Values from experiment

composition, source, unit cell
"La16AuAl12 (P-62m, hexagonal La16Al13 type, Au/Al mixing)", lab-measured, "a = 9.151 Å, c = 11.209 Å"
"C5H8NO (P-1, 150 K)", lab-measured, 8.25 Å³ per atom
"Ag2Hg7P8I6 (C2/m, 173 K)", lab-measured, 25.70 Å³ per atom
K1.93Mg2.02Cr0.02Si2.00O7 (P-31m), lab-measured, "a = 5.076 Å, c = 6.597 Å"
"MnNb4S8 (P63/mmc, 2H-NbS2 intercalate with 2a x 2a Mn superstructure)", lab-measured, "a = 6.671 Å, c = 12.493 Å"
"In6Se7 (P21/m, powder, 300 K)", lab-measured, "a = 9.433 Å, b = 4.068 Å"
LiLa2RuO6 (P21/c), lab-measured, 12.20 Å³ per atom
"RuC4O4 (P21/c, 293 K)", lab-measured, 15.82 Å³ per atom
"H3CO3 (P21/c, 100 K)", lab-measured, 8.74 Å³ per atom
DyH3O3 (P63/m), lab-measured, "a = 6.286 Å, c = 3.577 Å, 8.74 Å³ per atom"
Nb3Au (Pm-3n), lab-measured, "a = 5.215 Å, 17.73 Å³ per atom"
Al2CdSe4 (I-4), lab-measured, "a = 5.747 Å, c = 10.68 Å, 25.20 Å³ per atom"
Fe2BO4 (P21/c), lab-measured, 9.83 Å³ per atom
K2ZnBr4 (P21/m), lab-measured, b = 7.508 Å
K3ScSi2O7 (P63/mmc), lab-measured, "a = 5.606 Å, c = 13.642 Å, 14.28 Å³ per atom"
RbGeI3 (Pm-3m), lab-measured, "a = 5.994 Å, 43.07 Å³ per atom"
Pb0.552Cd0.273Sr0.175F2 (Fm-3m), lab-measured, a = 5.772 Å
Ti0.95Mo0.05C0.5N0.5 (Fm-3m), lab-measured, a = 4.283 Å
"LaFeTeO6 (P-3, powder)", lab-measured, a = 5.203 Å
"Yb5Ge4 (Pnma, powder, orthorhombic Gd5Si4 type)", lab-measured, "a = 7.343 Å, b = 14.959 Å, c = 7.829 Å"
"CuH12C6N2O8 (Fdd2, 100 K)", lab-measured, "a = 13.656 Å, b = 16.444 Å, c = 9.088 Å, 8.80 Å³ per atom"
"Li(CoO2)2 (P2/m, powder)", lab-measured, "a = 4.865 Å, b = 2.809 Å, c = 5.063 Å"
BHO2 (Pnma), lab-measured, "a = 9.703 Å, b = 6.13 Å, c = 8.019 Å, 9.94 Å³ per atom"
"YCr6Ge6 (P6/mmm, powder, HfFe6Ge6-type)", lab-measured, "a = 5.169 Å, c = 8.279 Å"